The accepted value for the band gap of DyCrO3 is 3.28 eV.

For DyOCl, Eg = 5.72 eV.

The accepted value for the band gap of TlDyP2Se6 is 2.03 eV.

DyNbO4 has a 4.93 eV band gap.